CsAgTeS3
Energy gap: 2.4 eV

AgBiSe2
Energy gap: 0.6 eV

EuAgSeF
Energy gap: 2.11 eV

AgTe4Au
Energy gap: 0 eV

AgIn5Te8 (alloy)
Energy gap: 0.99 eV

Ag2Ta4O11
Energy gap: 3.9 eV